Band gap
- Ba₂Ca(BO₂)₆: 6.97 eV
- Ba₅(BO₃)₃F: 5.3 eV
- B₂S₃: 3.7 eV
- La₂CaB₁₀O₁₉: 8.3 eV